The band gap of TaGe0.5Si1.5 is 0 eV, as it is metallic.

Tantalum tetratelluride (TaTe4) has a band gap of 0 eV. It is a metal.

Tantalum digermanide (TaGe2) is a metallic conductor, and has no band gap.

KTa0.5Nb0.5O3 is characterized by a band gap of 3.6 eV.

What is the band gap of PtTa? It has none, as it is a metal.

YTaN2O (Eg = 2.1 eV) is a semiconductor.